Experiment gives KF (Fm-3m) an electronic permittivity of 1.9.
Experiment gives TbMnO3 (Pnma, orthorhombic distorted perovskite, along b) an electronic permittivity of 5.4.
Experiments find that MnWO4 (P2/c, monoclinic wolframite-type, along b, 10 K) has an electronic permittivity of 5.5.
Experiments find that Si3N4 (P63/m) has an electronic permittivity of 4.
Experiment gives NdFeO3 (Pnma, orthorhombic perovskite, along c, 300 K) an electronic permittivity of 5.3.
Experiments find that Ga2O3 (C2/m, monoclinic beta, along b, 300 K) has an electronic permittivity of 3.6.
Experiment gives ZnS (F-43m) an electronic permittivity of 5.1.
Experiment gives NaF (Fm-3m) an electronic permittivity of 1.7.
Experiments find that CoTiO3 (R-3, ilmenite, along c, 300 K) has an electronic permittivity of 4.1.
Experiment gives InN (P63mc, film, wurtzite) an electronic permittivity of 6.7.
Experiment gives EuTiO3 (I4/mcm, 295 K) an electronic permittivity of 5.9.
Experiment gives GaAs (F-43m) an electronic permittivity of 11.
Experiments find that NiO (Fm-3m) has an electronic permittivity of 5.7.